With a band gap of 1.35 eV, Hf2Se3S is a semiconductor.

For GeS, the band gap is 1.65 eV.

HfS0.8Se1.2 has a band gap of 1.54 eV.

KGaSnS4 possesses a band gap of around 2.1 eV.

The conduction band of SnS1.7Se0.3 lies 1.87 eV above its valence band.

CuY3GeS7's band gap is about 2.12 eV.

Cu2ZnSn0.1Ge0.9S4 (E_g = 2.2 eV) is a semiconductor.

Ir6In32S21 (E_g = 1.48 eV) is a semiconductor.

Rb3Cu8S6 has no band gap: it is a metal.

E_g(Nd2S3) = 2.65 eV.